Al2NpPd5 is metallic, so its band gap is 0 eV.

Np is a metal (E_g = 0 eV).